Ba3Y4O9 has a 5.59 eV band gap.

It takes 4.1 eV to lift an electron across the band gap of barium thioaluminate.

BaRu2As2 is a metal, with no band gap.

What is the band gap of BaZnBi2? It has none, as it is a metal.